Table 6. Energy gap of some solids
Material	E_g (eV)
LB4	10.1
copper metaborate	4.0
B2OsY	0
RbZn2BO3Cl2	6.26
Ga0.997B0.003Se	1.96
lanthanum tetraboride	0
tungsten monoboride (WB)	0
strontium boride (SrB6)	1.0
Ba5(BO3)3F	5.3
nickel monoboride	0